Gd2Sn2O7 possesses a band gap of 4.9 eV. Gd2CuO4 (Eg = 1.41 eV) is a semiconductor.